Table 3. Band gap of some solids
Material	Eg (eV)
EuZn₂Sb₂	0.45
Ca₅Al₂Sb₆	0.5
nickel antimonide sulfide (NiSbS)	0
antimony triiodide (SbI₃)	2.3
cesium antimony chloride (Cs₃Sb₂Cl₉)	3.0
Sr₂GaSbO₆	3.83